Y2O3 (Ia-3, powder): Zero-pressure bulk modulus B0 = -V dP/dV of cubic Y2O3, from an equation-of-state fit of volume against pressure up to 12 GPa with B0' = 3.2 (uncertainty 1 GPa) by measurement -> value 147 GPa
Na (Im-3m): Pressure at which compressed body-centred cubic sodium transforms to the face-centred cubic structure (uncertainty 1 GPa) by measurement -> value 65 GPa
Tl (P63/mmc, powder, 295 K): Zero-pressure bulk modulus of hcp Tl from its measured volume decrease under pressure up to 3.4 GPa at room temperature (second-order Birch-Murnaghan fit, B' fixed at 4, V0 = 28.7 A^3 per atom) by measurement -> value 31 GPa
BaClF (P4/nmm): Approximate pressure of the reversible structural transition of BaFCl from the tetragonal matlockite phase (P4/nmm) to a monoclinic phase (P21/m) under compression by measurement -> value 22 GPa
BaS (Fm-3m): Pressure at which rock-salt (B1) BaS transforms to the CsCl (B2) structure on compression by measurement -> value 6.5 GPa
MgGeO3 (R-3, powder): Room-temperature bulk modulus of ilmenite-type MgGeO3 from compression, K = -V dP/dV (positive: the cell volume shrinks under pressure), as measured by Ashida et al. 1985 by measurement -> value 195 GPa
CN (Pnnm, powder): Zero-pressure bulk modulus B0 (±20 GPa) describing how the volume of Pnnm CN shrinks with pressure: third-order Birch fit (B' = 3.4, V0 = 6.04 Å3 per atom) to volumes measured on decompression from 65 to about 12 GPa by measurement -> value 400 GPa
Bi2TeSe2 (R-3m, powder): approximate zero-pressure bulk modulus B0 of the R-3m phase, from an equation-of-state fit only to pressures below the c/a minimum near 6 GPa (B0' about 7), at room temperature by measurement -> value 33 GPa
Fe (Im-3m, bcc to hcp): onset of bcc to hcp transition, with loss of ferromagnetic order by measurement -> value 14 GPa
FeSi (Pm-3m): Approximate pressure at which P2_13 (B20) FeSi has converted completely to the CsCl-type (B2) phase at high temperature, with a wide B2 + B20 two-phase field at lower pressures by measurement -> value 42 GPa
Zr (P63/mmc): Hydrostatic pressure at which annealed hcp (alpha) Zr starts to transform to the omega phase on compression (complete at about 10.9 GPa) by measurement -> value 5.9 GPa
La2Zr2O7 (Fd-3m, powder): Onset pressure of the sluggish transition from cubic pyrochlore (Fd-3m) to a disordered cotunnite-like phase (Pnma) on compression at room temperature, from the first new X-ray reflection by measurement -> value 22.7 GPa